Cd₂BiVO₆ has a 2.78 eV band gap. The accepted value for the band gap of BaNb₂P₂O₁₁ is about 3.55 eV. Bi₇O₅F₁₁ is a wide-gap material with a band gap of 4.05 eV. SrCrO₄ has a wider band gap (2.44 eV) than LaFe0.5Mo0.5O3 (2.03 eV). BiOIO₃ possesses a band gap of around 3.2 eV. Take the band gap of Bi₂FeCrO₆ to be 1.5 eV. Another example is ZnBi₁₂O₂₀, with a band gap of 2.69 eV. Cd₃Se₃O₁₀ is characterized by a band gap of around 4.39 eV. Bi₂TeO₅ is a wide-gap material whose band gap is 3.21 eV.